Measured properties

[measured] Ta2NiO6 (P42/mnm, powder, 4.3 K): Magnetic field needed to turn the antiferromagnetic Ni spins of NiTa2O6 fully parallel (saturation field, reaching 2.14 muB per Ni) at 4.3 K: value = 55.5 T
[measured] MnCo2Ge (Fm-3m, 77 K): Magnetic hyperfine field at the nucleus of a dilute 119Sn impurity on the Ge site of ferromagnetic Co2MnGe at 77 K (+1.05 ± 0.05 T; positive means parallel to the magnetisation). It probes the spin polarisation induced at the Sn atom and is not itself a moment: value = 1.05 T
[measured] CrCl3 (R-3, 6-layer polytype, film, 1 layer, 3.5 K): Magnetic anisotropy field of a single ferromagnetic CrCl3 layer: the approximate field needed to turn the moments from the easy in-plane direction to the layer normal: value = 0.5 T
[measured] Co (P63/mmc, film, 295 K): Room-temperature saturation magnetization (mu0*Ms) per unit Co volume, induced Pd moment included, of a close-packed Co/Pd multilayer with 4 Å Co (about 2 planes) and 9 Å Pd (about 4 planes) per period; pure Co has 1.76 T: value = 2.69 T
[measured] SrFeO3 (Pm-3m, 4.2 K): Magnitude of the average 57Fe magnetic hyperfine field at 4.2 K in the spin-glass state of SrFeO3 with half of the Fe replaced at random by Ru (SrFe0.5Ru0.5O3, a perovskite slightly distorted from cubic); the value itself, not a change, and typical of Fe3+: value = 49 T
[measured] Co (P63/mmc, film, 295 K): Room-temperature saturation magnetization (mu0*Ms) per unit Co volume, induced Pd moment included, of a close-packed Co/Pd multilayer with 2 Å Co (1 plane) and 4.5 Å Pd (about 2 planes) per period; pure Co has 1.76 T: value = 2.77 T
[measured] SrFeO3 (Pm-3m, 4 K): Mean magnitude of the 57Fe magnetic hyperfine field at 4 K (a gauge of the local Fe moment) with 10% of the Sr replaced by La; undoped SrFeO3 is quoted at 33.1 T: value = 33.6 T
[measured] Sc(Fe3Ge2)2 (R-3m, polycrystal, 295 K): Magnitude of the magnetic hyperfine field at the Fe nuclei in magnetically ordered ScFe6Ge4 at ambient temperature (a single Mössbauer resonance, so all Fe sites alike): value = 19.1 T
[measured] YCo2 (Fd-3m): Applied magnetic field at which YCo2 switches from its paramagnetic ground state (no ordered Co moment) to the state with parallel Co moments (metamagnetic transition); a positive field means the ferromagnetic state lies higher in energy at zero field: value = 69 T
[measured] Na3Co2SbO6 (C2/m): Magnetic field along b, at 2 K, needed to switch the zero-field antiferromagnetic order to a ferrimagnetic state with about one third of the saturation magnetization: value = 0.52 T